Take the energy gap of VI3 to be approximately 0.7 eV. Mg3(VO4)2's energy gap is around 3.85 eV. What is the energy gap of VRu? It has none, as it is a metal. The energy gap of Mg2YVO6 is 2.9 eV. With an energy gap of around 3.61 eV, ScV0.4P0.6O4 is a wide-gap material. The energy gap in LiMgVO4 amounts to 3.43 eV.